Reported measurements

C9H5ClOS (P21/c, 130 K) by measurement -> unit cell 11.04 Å³ per atom
C18H12CoN2S2 (P21/c, 112 K) by measurement -> unit cell 9.90 Å³ per atom
C4IF (P-1, 150 K) by measurement -> unit cell 19.28 Å³ per atom
Zr3Al4C6 (R3m, powder) by measurement -> unit cell a = 3.318 Å, c = 48.977 Å
NdB6 (Pm-3m) by measurement -> unit cell a = 4.128 Å, 10.05 Å³ per atom
Ag3As0.1793Sb0.8207S3 (R3c, 299 K) by measurement -> unit cell a = 11.011 Å, c = 8.72 Å
Sb2S3 (Pnma, 128 K) by measurement -> unit cell a = 11.292 Å, b = 3.828 Å, c = 11.205 Å, 24.22 Å³ per atom
C5H6ON4S (C2/c) by measurement -> unit cell 10.54 Å³ per atom
CaSi2NiO6 (C2/c) by measurement -> unit cell 10.88 Å³ per atom
Ba0.85K0.15Fe2As2 (Fmmm, 1.7 K) by measurement -> unit cell a = 5.589 Å, b = 5.552 Å, c = 13.04 Å
BN (P63/mmc) by measurement -> unit cell a = 2.504 Å, c = 6.661 Å, 9.04 Å³ per atom
FeH2SO5 (C2/c, 298 K) by measurement -> unit cell 10.12 Å³ per atom
KBaVO4 (Pnma) by measurement -> unit cell a = 7.802 Å, b = 5.908 Å, c = 10.376 Å, 17.08 Å³ per atom
Na2Ti2Si2O9 (Pbcn) by measurement -> unit cell a = 8.713 Å, b = 5.233 Å, c = 14.487 Å, 11.01 Å³ per atom
NdCl3O12 (P63/m) by measurement -> unit cell a = 9.341 Å, c = 5.835 Å, 13.78 Å³ per atom
LaZn (Pm-3m) by measurement -> unit cell a = 3.76 Å